Table 6. Band gap of some solids
Material	Eg (eV)
Na2ZnGe2Se6	2.36
zinc indium telluride	1.4
Mn0.55Zn0.45GeN2	2.6
Zn3In2S6	2.81